The bandgap is 1.1 eV for Cu2NiSnSe4, 0 eV for MgCu2, 0 eV for Cu0.9Ni0.1 and 3.2 eV for BaCuSF.